$E_g$(Sr₂NiWO₆) = 3.17 eV.

Ca₃Fe₂Cl₂O₅ has a band gap of 2.08 eV.

It takes around 1.75 eV to lift an electron across the band gap of CuBi₂O₄.

$E_g$(SmOCl) = 4.74 eV.

Another example is Bi₄BrI₃O₄, with a band gap of 1.78 eV.

With a band gap of approximately 3.2 eV, K₃Li₂Nb₅O₁₅ is a wide-gap material.

The band gap of Pb₂MoO₅ is 4.25 eV.

LiNbO₃ has a band gap of 4.0 eV.

The accepted value for the band gap of MgTa₂O₆ is about 4.28 eV.

Ti0.9688V0.0312O2 has a 3.22 eV band gap.